The conduction band of CaSiN2 (orthorhombic) lies around 4.16 eV above its valence band.

The valence and conduction bands of Y4AlSiNO8 are separated by 4.56 eV.